## H3C6Se2S2N3Cl (P21/c, 295 K)
Lab-measured results
unit cell: 14.07 Å³ per atom